Ga0.832In0.168As0.134Sb0.866 has a 0.56 eV band gap. The band gap of In0.7Ga0.3As (0.58 eV) is narrower than that of LiIn2CuSe4 (1.5 eV). Consider InBr, which has a band gap of 2.13 eV. How wide is the band gap in TlInTe2? It's 0.86 eV. In is metallic, so its band gap is 0 eV. The band gap of InS is approximately 1.9 eV. Take the band gap of LaI3 to be 3.3 eV. Take the band gap of Bi4BrI3O4 to be 1.78 eV. For TlI, $E_g$ = 2.8 eV.